BaTa2V2O11
Band-gap energy: 2.36 eV

Ca2PbO4
Band-gap energy: 2.94 eV

HgSO4
Band-gap energy: 4.13 eV

Cu0.11Li0.89GaO2
Band-gap energy: 3.0 eV